Laboratory data

Q: What unit cell has been measured for NaSbO3 (Fd-3m)?
A: a = 10.2 Å, 13.3 Å³ per atom.

Q: What unit cell has been measured for PtSe2 (P-3m1)?
A: a = 3.73 Å, c = 5.07 Å, 20.4 Å³ per atom.

Task: give the experimental result for Na2La2Ti3O10 (I4/mmm).
Answer: unit cell a = 3.84 Å, c = 28.57 Å, 12.4 Å³ per atom

Q: What unit cell has been measured for La6P17Pd6 (I-43m)?
A: a = 10.41 Å, 19.5 Å³ per atom.

Task: give the experimental result for Mn2.96Sn1.04 (P63/mmc, film, 10 nm, (0001) face).
Answer: unit cell a = 5.69 Å, c = 4.53 Å

Q: What unit cell has been measured for GaP (F-43m, zinc blende)?
A: a = 5.45 Å.

Q: What unit cell has been measured for C10H4CuN5O2 (P-1, 295 K)?
A: 12.2 Å³ per atom.

Q: What unit cell has been measured for TePbO3 (C2/c, 295 K)?
A: 17.5 Å³ per atom.

Task: give the experimental result for Cu2C3N4H5SCl (C2/c, 296 K).
Answer: unit cell 12.4 Å³ per atom

Q: What unit cell has been measured for MnHO2 (P21/c)?
A: 8.5 Å³ per atom.

Task: give the experimental result for Se (P21/c).
Answer: unit cell 30.3 Å³ per atom

Task: give the experimental result for HoH2ClO2 (P21/m, 140 K).
Answer: unit cell 11.9 Å³ per atom